MgTe is a wide-gap material. Its band gap is about 3.5 eV. The band gap of Ni3TeO6 (2.6 eV) is narrower than that of Sr2ZnTeO6 (4.14 eV). For PbTe, the band gap is around 0.31 eV. MgZn3Te4 has a band gap of around 2.4 eV. How wide is the band gap in Hg3Te2UCl6? It's 2.6 eV. $E_g$(NdTe2) = 0.48 eV. The valence and conduction bands of MnCd4Te5 are separated by 1.72 eV. La2Te3 possesses a band gap of 1.4 eV. Te2P2O9 has a 4.3 eV band gap.